Measured properties

- TaAs2 (C2/m): unit cell (experimental) a = 9.35 Å, b = 3.39 Å, c = 7.76 Å
- VO2 (P42/mnm, film, 220 nm): unit cell (experimental) a = 4.55 Å
- CrI2 (Cmc21): unit cell (experimental) a = 3.92 Å, b = 7.56 Å, c = 13.55 Å, 33.4 Å³ per atom
- SrGaBO4 (Pccn): unit cell (experimental) a = 8.92 Å, b = 15.32 Å, c = 5.81 Å, 14.2 Å³ per atom